Values from experiment

C20H36N2O4 (P-1, 180 K) | experimental | unit cell a = 5.477 Å, b = 6.909 Å, c = 15.21 Å
Mn3Cu0.85Zn0.15N0.90 (Pm-3m, 295 K) | experimental | unit cell a = 3.903 Å
RbNaS (P4/nmm) | experimental | unit cell a = 4.696 Å, c = 7.559 Å, 27.78 Å³ per atom
BeH8SO8 (I-4c2) | experimental | unit cell a = 8.012 Å, c = 10.712 Å, 9.55 Å³ per atom